Bandgap
- CaPd2Ge2: 0 eV
- Ca2Si5N8: 4.96 eV
- CaMg2AlN3: 3.54 eV
- CaSnO3: 4.4 eV